| Crystal | $E_g$ (eV) |
|---|---|
| nickel ditelluride | 0 |
| YbNi4P2 | 0 |
| tantalum nickel sulfide (Ta2NiS5) | 0.27 |
| La7Ni3 | 0 |
| U3Ni3Sn4 | 0 |
| dinickel silicide | 0 |
| nickel gallium sulfide | 1.5 |
| CaNi3 | 0 |
| LaNi12B6 | 0 |
| MoNiP | 0 |